| Compound | E_g (eV) |
|---|---|
| AgBi3S5 | 0.6 |
| Ag2Nb4O11 | 3.1 |
| Cs2AgF4 | 2.2 |
| silver(I) selenite (Ag2SeO3) | 3.72 |
| Cu0.75Ag0.2InTe2 | 0.93 |
| AgIn5Te8 (alloy) | 0.99 |
| Ag2ZrF2(SeO3)2 | 3.12 |
| AgAlP2Se6 | 2.42 |
| magnesium silver antimonide (MgAgSb) | 0.16 |
| Ag2BaSiSe4 | 1.83 |